K3Ta2S11
Bandgap: 2.21 eV

Sr2TaInO6
Bandgap: 3.84 eV

VTa3S6
Bandgap: 0 eV

Cu3TaSe4
Bandgap: 2.35 eV

CaTa2O6
Bandgap: 4.0 eV

Mn4Ta2O9
Bandgap: 3.5 eV

Ta3Pt
Bandgap: 0 eV

LiNb0.3Ta0.7O3
Bandgap: 4.09 eV

TaAl
Bandgap: 0 eV

Ba5Ta4O15
Bandgap: 3.9 eV